Cobalt is a metal, with no bandgap.

The bandgap of Li2Co(WO4)2 is approximately 2.96 eV.

The accepted value for the bandgap of cobalt sulfoantimonide is 0.69 eV.

MnFeCoGe is a metal (Eg = 0 eV).

CoGeY is metallic, so its bandgap is 0 eV.

How wide is the bandgap in cobalt diphosphide (CoP2)? It's 0.34 eV.

UCo2Zn20 has a bandgap of 0 eV. It is a metal.

CoLu3 is a metal (Eg = 0 eV).

The bandgap of PdCoO2 is 0 eV, as it is metallic.

Dicobalt silicide has a bandgap of 0 eV. It is a metal.